Bandgap
- Rb2SnBr3Cl3: 3.14 eV
- potassium chloride: 8.5 eV
- Nd3WO6Cl3: 3.66 eV
- triniobium octachloride (Nb3Cl8): 1.12 eV
- SiH0.8O0.1Cl0.1: 2.53 eV
- Pb4SCl6: 2.5 eV